SiHO0.14 is a semiconductor. Its energy gap is 2.47 eV. How wide is the energy gap in AlH3? It's 3.72 eV. InOOH is a wide-gap material. Its energy gap is about 3.7 eV. For C14H8S2, $E_g$ = 3.25 eV. How wide is the energy gap in C8H6Cl2N2? It's around 3.8 eV. The energy gap of C24H56BiI9N4 is 1.58 eV. The energy gap in NaH4C3N3O4 amounts to about 5.06 eV. How wide is the energy gap in EuH2? It's around 1.85 eV. Take the energy gap of SiH0.8O0.1Cl0.1 to be approximately 2.53 eV. What is the energy gap of LuH2? It has none, as it is a metal.